| formula | bulk modulus [GPa], measured |
|---|---|
| CuGaO2 (R-3m, powder, delafossite) | 202 |
| SmH3 (P-3c1) | 70 |
| Sn7Ru3 (Im-3m, powder) | 118.1 |
| Cs3Bi2Br9 (P-3m1, powder) | 12 |
| BaBrF (P4/nmm, powder) | 42 |
| LaFeO3 (Pnma, powder, 110 K) | 175 |
| InTe (I4/mcm) | 28.7 |
| Ti0.706V0.294 (Im-3m, 298 K) | 113 |